Another example is TmV2BiO8, with a band gap of about 2.61 eV.

ZnTm2S4 (Eg = 3.6 eV) is a wide-gap material.

LaTmS3 has a wider band gap (1.6 eV) than TmNiSb (0.26 eV).